Experimental results

According to lab measurements, NdScSi (I4/mmm) has a unit cell of a = 4.289 Å, c = 15.705 Å.